Sm has no band gap: it is a metal.

How wide is the band gap in Sm2Te3? It's approximately 0.7 eV.

With a band gap of around 2.35 eV, (K3I)SmB12(GaS4)3 is a semiconductor.

Sr3SiO is characterized by a band gap of 0.84 eV.

How wide is the band gap in Cu1.93Zn0.98Si1.03Se4? It's around 2.22 eV.

For NbSi2, the band gap is zero.